It takes about 3.25 eV to lift an electron across the bandgap of Bi12GeO20. Eg(BiOBr0.875I0.125) = 2.0 eV. Another example is lithium nickelate (LiNiO2), with a bandgap of 0.4 eV. Consider CsCa2Nb3O10, which has a bandgap of 3.65 eV. Consider Ag2Nb4O11, which has a bandgap of about 3.1 eV. The bandgap of EuC4O4 (2.64 eV) is narrower than that of Sb5O7I (3.3 eV). Zn3Ta2O8 (Eg = 4.5 eV) is a wide-gap material. Eg(DyOBr) = 5.41 eV. Take the bandgap of lithium nickel phosphate to be 5.1 eV.